The gap is 3.5 eV for K2Ti6O13, 4.94 eV for K2HC3N3O3, 0.65 eV for KSnAs, 4.12 eV for KPb2Br5, 1.84 eV for K2EuGeSe5 and 2.78 eV for K2Au2SnS4.